Zn2Mo3O8 is a semiconductor. Its forbidden gap is around 1.9 eV. YTiO3 has a 1.0 eV forbidden gap. The accepted value for the forbidden gap of Fe2O3 is approximately 2.2 eV. Take the forbidden gap of KZn2BO3Br2 to be about 5.93 eV. Ca5(PO4)2(SiO4) exhibits a forbidden gap of 5.16 eV. The forbidden gap of PbSeO3 is 3.17 eV.